Rb2TiCu2S4 is a semiconductor whose forbidden gap is approximately 2.19 eV.

The forbidden gap of titanium(II) hydride (TiH2) is 0 eV, as it is metallic.